SrNiSn3
Band gap: 0 eV

DyNiSb
Band gap: 0.13 eV

Ni3V2O8
Band gap: 2.29 eV

La6Ni6P17
Band gap: 0 eV

NiGa2S4
Band gap: 1.5 eV

YbNi4P2
Band gap: 0 eV

FeNiSb6
Band gap: 0.16 eV

La2NiO4
Band gap: 4.0 eV

Ni3Sn4
Band gap: 0 eV

NiAl
Band gap: 0 eV